CoAl is a metallic conductor, and has no band gap.

SmCo9Si4 has a band gap of 0 eV. It is a metal.